With a band gap of 4.09 eV, KLaTiO4 is a wide-gap material. The valence and conduction bands of lanthanum dititanate (La2Ti2O7) are separated by approximately 3.8 eV. How wide is the band gap in Cu2WO4? It's 1.97 eV. Dicobalt trioxide (Co2O3) has a 1.8 eV band gap. Lead bismuth niobate exhibits a band gap of approximately 2.88 eV. Niobium pentoxide exhibits a band gap of approximately 3.4 eV. The band gap of Sr2Ni0.8Zn0.2TeO6 is 3.76 eV. Cadmium ferrite (E_g = 2.3 eV) is a semiconductor. With a band gap of 3.5 eV, potassium calcium niobate (KCa2Nb3O10) is a wide-gap material. CeTi2O6 has a band gap of about 2.7 eV.